{"formula": "GaAs0.988N0.012 (F-43m, zincblende, modulated photoreflectance, 300 K)", "source": "measured", "band gap [eV]": 1.2}
{"formula": "BaCu2SnS4 (P3121, at room temperature, from an excitonic fit of absorption, on a film)", "source": "measured", "band gap [eV]": 2.1}
{"formula": "Si0.084Ge0.891Sn0.025 (Fd-3m, diamond-type random alloy, photoluminescence, 293 K)", "source": "measured", "band gap [eV]": 0.7}
{"formula": "NdCuTeO (P4/nmm, optical absorption edge, 293 K)", "source": "measured", "band gap [eV]": 2.3}
{"formula": "MnV2O6 (C2/m, powder, diffuse reflectance)", "source": "measured", "band gap [eV]": 1.3}
{"formula": "Mg2Si (Fm-3m, film, 414 nm, Optical absorption)", "source": "measured", "band gap [eV]": 0.8}
{"formula": "InP (P63mc, nanostructure, wurtzite, transient Rayleigh scattering, 10 K)", "source": "measured", "band gap [eV]": 1.5}
{"formula": "Sr2MnGe2S6O (P-421m, powder, diffuse reflectance)", "source": "measured", "band gap [eV]": 3.2}